GaSe0.32Te0.68 has a band gap of 1.77 eV.

What is the band gap of Ga0.8In1.2Se3? It is 2.19 eV.